LiZnPS4 possesses a bandgap of 3.38 eV.

The accepted value for the bandgap of LiBa2GaS4 is 3.54 eV.

LiVO3 has a bandgap of 3.1 eV.

Consider LiAg3(RuO3)2, which has a bandgap of 0.1 eV.